UAl2Si2
Band gap: 0 eV

SrCo2Al9
Band gap: 0 eV

strontium monoaluminate
Band gap: 6.5 eV

Al2Pt
Band gap: 0 eV

aluminium
Band gap: 0 eV

VNi2Al
Band gap: 0 eV